Band gap
- Cu2Se: 1.2 eV
- CuTe2Br: 1.2 eV
- CaCuO2: 1.5 eV
- Cu1.93Zn0.98Si1.03Se4: 2.22 eV
- Cu2BaSnSe3S: 1.55 eV
- CeInCu2: 0 eV